| Crystal | Band-gap energy (eV) |
|---|---|
| AgH3C4IN | 2.92 |
| TlPb2Br0.5I4.5 | 2.39 |
| arsenic(III) iodide (AsI3) | 2.08 |
| Pb2.8SBr1.8I1.9 | 2.29 |
| LiIn(IO3)4 | 4.27 |
| BiOBr0.875I0.125 | 2.0 |
| TeI (α) | 1.32 |
| rubidium molybdenyl iodate (RbMoO3(IO3)) | 3.1 |
| Ba1.8H2.6I | 3.1 |
| neodymium indate | 4.13 |